Table 3. Bandgap of some solids
Material	$E_g$ (eV)
dithallium trioxide	1.4
Tl₄Sn₅S₁₂	1.51
Tl₂SnTe₅	0.25
TlPb₂Br₃I₂	2.53
Tl₂Pt₃	0
Tl₄CdI₆	2.8